The valence and conduction bands of SrTa2O6 (orthorhombic) are separated by around 4.4 eV.

How wide is the band gap in Gd2SnSe5? It's about 1.7 eV.

The band gap in Li4CdSn2S7 amounts to 2.59 eV.

The valence and conduction bands of Sn4Se3S are separated by 0.94 eV.

The conduction band of CuInSnSe4 lies 0.71 eV above its valence band.

Consider Cs6Sn2Se4(PSe5)2, which has a band gap of approximately 2.09 eV.